Band gap
- SrCu2As2: 0 eV
- MgCu2O3: 1.0 eV
- CuTe2Cl: 1.2 eV
- CuNbO3 (monoclinic): 2.0 eV
- LaCu2Si2: 0 eV
- Ag1.5Cu1.5PS4: 2.37 eV